Table 1. Bandgap of some solids
Material	$E_g$ (eV)
zinc tin antimonide (ZnSnSb2)	0.4
Sn2SbS2I3	1.5
Ti(SnO2)2	1.5
In3Sn	0
ZrSnS3	1.16
SrHgSnS4	2.72
CsSn2Br5	3.3
CuInSnSe4	0.71
zirconium nickel tin	0.46
SnS0.4Se1.6	1.41